For Ba3SiSe5, E_g = 2.58 eV. The band gap is 1.0 eV in IrSe2, against 0.9 eV in Ag3AuSe2. TlInSe2 has a 1.21 eV band gap. The band gap in TlGaSnSe4 amounts to approximately 1.95 eV. HfS1.66Se0.34 is a semiconductor with a band gap of about 1.73 eV. The accepted value for the band gap of Sr2GaO3CuSe is 1.86 eV. How wide is the band gap in SnSe0.7Te0.3? It's around 0.64 eV. Ba2AsSbSe5 possesses a band gap of approximately 1.43 eV. How wide is the band gap in CuSbSe2? It's around 1.1 eV.